formula, source, Debye temperature [K]
"LaIrGe3 (I4mm, tetragonal BaNiSn3-type, calorimetric)", lab-measured, 303
"NbAs (I41md, Weyl semimetal phase, calorimetric)", lab-measured, 450
"Nb3Ir (Pm-3n, calorimetric)", lab-measured, 377
"Ga6Te10Pb (P3121, polycrystal, 98% dense, elastic)", lab-measured, 164
"GaN (P63mc, wurtzite, elastic, 0 K)", lab-measured, 636
"Ce3Bi4Pt3 (I-43d, cubic I-43d, calorimetric)", lab-measured, 200
"LuInCu4 (F-43m, calorimetric)", lab-measured, 305
"TiGeIr (Pnma, polycrystal, calorimetric)", lab-measured, 399
"Be3Al2Si6O18 (P6/mcc, elastic)", lab-measured, 799
"CaCo1.86As2 (I4/mmm, collapsed-tetragonal ThCr2Si2-type, calorimetric)", lab-measured, 212
"IrGe (Pnma, ceramic, orthorhombic MnP-type, calorimetric)", lab-measured, 158
"NiS1.48Se0.52 (Pa-3, calorimetric)", lab-measured, 375